Another example is PbSe0.5Te0.5, with a bandgap of approximately 0.3 eV.

For AuTeI, $E_g$ = 0.9 eV.